The valence and conduction bands of BiFeWO6 are separated by 2.35 eV. For TmCrO3, $E_g$ = 3.29 eV.